For Sr2InO3CuSe, Eg = 1.88 eV. CsInSn2S6 is characterized by a band gap of 2.47 eV. Ga0.878In0.122As0.113Sb0.887 possesses a band gap of around 0.58 eV. Ga1.8In0.2O3 possesses a band gap of about 4.36 eV. Ba2BiInS5 is known to have a band gap of 1.55 eV. For Cu0.8Ag0.2In5S8, the band gap is approximately 1.34 eV.